Table 4. Energy gap of some solids
Material	Eg (eV)
zirconium (Zr)	0
Ba2Hf0.96Zr1.04S6	1.92